## Fe0.98Ir0.02Si (P213, 295 K)
Measured results
unit cell: a = 4.492 Å

## LiSrNiF6 (P-31c, powder)
Measured results
unit cell: a = 5.124 Å, c = 10.341 Å

## SrH2C2O4 (P212121, 100 K)
Measured results
unit cell: a = 6.836 Å, b = 7.208 Å, c = 8.737 Å, 11.96 Å³ per atom

## YCo4Al (P6/mmm, 295 K)
Measured results
unit cell: a = 4.998 Å, c = 4.026 Å

## Ba5Al2In2IrClO13 (P63/mmc)
Measured results
unit cell: a = 5.86 Å, c = 25.101 Å, 15.55 Å³ per atom

## Cs2Li14Tb3O14 (Immm)
Measured results
unit cell: a = 7.404 Å, b = 7.926 Å, c = 12.935 Å, 11.50 Å³ per atom

## U2RhIn8 (P4/mmm, tetragonal Ho2CoGa8-type)
Measured results
unit cell: a = 4.606 Å, c = 11.991 Å

## Tb3BWO9 (P63, powder, hexagonal, 300 K)
Measured results
unit cell: a = 8.539 Å, c = 5.361 Å

## CoCr0.6Fe1.4O4 (Fd-3m)
Measured results
unit cell: a = 8.385 Å

## C5H11ClNO2 (P-1, 120 K)
Measured results
unit cell: 9.33 Å³ per atom

## SiNi2 (Pnma, powder)
Measured results
unit cell: a = 5.009 Å

## NbSb2 (C2/m)
Measured results
unit cell: 22.35 Å³ per atom